| Material | $E_g$ (eV) |
|---|---|
| NaK₃Sn₃Se₈ | 2.2 |
| NaAlSi | 0 |
| NaBrO₃ | 4.85 |
| Na | 0 |